Measured properties

formula, source, unit cell
"Nd2Te2W2O13 (P-1, 293 K)", lab-measured, 13.75 Å³ per atom
HgI2 (P42/nmc), lab-measured, "a = 4.357 Å, c = 12.36 Å, 39.11 Å³ per atom"
LiVSi2O6 (C2/c), lab-measured, 10.33 Å³ per atom
CsGdZnS3 (Cmcm), lab-measured, "a = 4.01 Å, b = 15.32 Å, c = 10.542 Å"
"MnSi (P213, B20 cubic, 300 K)", lab-measured, a = 4.556 Å
"KLaSe2 (R-3m, 300 K)", lab-measured, c = 22.785 Å
"TaSe1.98Te0.02 (R3m, 3R polytype, hexagonal setting, 300 K)", lab-measured, "a = 3.436 Å, c = 19.207 Å"
As8S9 (P2/c), lab-measured, 24.85 Å³ per atom
"Li2P12Pb9O40 (P-1, 296 K)", lab-measured, 13.73 Å³ per atom
"Mn0.997Li0.003Te (P63/mmc, 290 K)", lab-measured, "a = 4.136 Å, c = 6.704 Å"
DyTaO4 (P2/c), lab-measured, b = 5.48 Å
"ErNiSi (Pnma, polycrystal, 295 K)", lab-measured, "b = 4.14 Å, c = 7.16 Å"
"Nd2Ir2O7 (Fd-3m, powder, cubic pyrochlore, 4 K)", lab-measured, a = 10.359 Å
"SrIn2Au2 (Pnma, 273 K)", lab-measured, "a = 8.532 Å, b = 4.6 Å, c = 12.282 Å, 24.10 Å³ per atom"
Ce3Si2S8Br (C2/c), lab-measured, "a = 15.704 Å, b = 7.765 Å, c = 10.922 Å"
"Sm2CuO4 (I4/mmm, powder, 298 K)", lab-measured, "a = 3.914 Å, c = 11.973 Å"
Sm3InN (Pm-3m), lab-measured, "a = 4.908 Å, 23.64 Å³ per atom"
"CsHS0.76Se0.24O4 (P21/c, 293 K)", lab-measured, b = 8.215 Å
"FeCr2S4 (Fd-3m, powder, 295 K)", lab-measured, a = 9.998 Å
"Mg(AlGe)2 (P-3m1, powder)", lab-measured, "a = 4.117 Å, c = 6.787 Å"
CsS (Pm-3m), lab-measured, "a = 4.291 Å, 39.50 Å³ per atom"
FePH4O6 (P21/c), lab-measured, 9.51 Å³ per atom
"LiCoPO4 (Pnma, 298 K)", lab-measured, "a = 10.211 Å, b = 5.93 Å, c = 4.704 Å, 10.17 Å³ per atom"
"SiO2 (P41212, 338 K)", lab-measured, "a = 4.982 Å, c = 6.963 Å, 14.40 Å³ per atom"